By experiment, one obtains for Rb2PO3F (Pnma, 290 K) a unit cell of a = 7.871 Å, b = 6.124 Å, c = 10.542 Å, 18.15 Å³ per atom.

Measurements on H2PbC4S4N4 (Pbca, 291 K) yield a unit cell of a = 8.435 Å, b = 24.105 Å, c = 9.251 Å, 15.67 Å³ per atom.

Measurements on La2MnVO6 (Pnma, 295 K) yield a unit cell of a = 5.61 Å, b = 7.884 Å, c = 5.567 Å.

By experiment, one obtains for CaMgSiO4 (Pnma) a unit cell of a = 11.08 Å, b = 6.37 Å, c = 4.815 Å, 12.14 Å³ per atom.